| Crystal | Band gap (eV) |
|---|---|
| CsCdTbSe3 | 2.67 |
| terbium tantalate (TbTaO4) | 4.0 |
| KTbSe4 | 1.65 |
| SrTb2S4 | 2.88 |
| Ba2TbBiO6 | 0.92 |
| Mo0.5Tc0.5 | 0 |